CoB has no band gap: it is a metal.

The valence and conduction bands of LiBO2 are separated by 7.56 eV.

The band gap of B6Th is 0 eV, as it is metallic.

What is the band gap of UB2C? It has none, as it is a metal.